With a band gap of 4.42 eV, Rb2SnCl6 is a wide-gap material.

Sn0.97Ni0.03O2 is a wide-gap material. Its band gap is 3.76 eV.

Take the band gap of Ca2SnS4 to be approximately 2.32 eV.

NaSnP is a semiconductor whose band gap is approximately 0.95 eV.

Ag2BaSnS4 is a semiconductor with a band gap of about 1.88 eV.

What is the band gap of Cu2ZnSn0.3Ge0.7S4? It is about 1.98 eV.

BaZnSnSe4 has a 1.88 eV band gap.

Another example is Li2BaSnSe4, with a band gap of 2.18 eV.

YbNiSn has no band gap: it is a metal.

LaNiSn is a metallic conductor, and has no band gap.